The valence and conduction bands of Cu₂SrGeS₄ are separated by 2.8 eV. The valence and conduction bands of strontium tetraborate (SrB₄O₇) are separated by approximately 10.33 eV. SrPt₂Bi₂ is a metal (E_g = 0 eV). Ag₂SrSiS₄ has a 2.08 eV band gap. Strontium pyrovanadate is characterized by a band gap of around 2.97 eV. Another example is strontium niobium oxynitride, with a band gap of 1.8 eV.